W₂Zr has a band gap of 0 eV. It is a metal. Nd₃WO₆Cl₃'s band gap is approximately 3.66 eV. What is the band gap of lithium ditungstate? It is 4.03 eV. Tc₃W₂ is a metallic conductor, and has no band gap. The valence and conduction bands of CsNbWO₆ are separated by 3.5 eV. How wide is the band gap in nickel tungsten oxide? It's about 2.97 eV. Tungstia (WO₃) (E_g = 2.7 eV) is a semiconductor. How wide is the band gap in Li₂Co(WO₄)₂? It's 2.96 eV. OsW has a band gap of 0 eV. It is a metal. What is the band gap of V₃Pt? It has none, as it is a metal.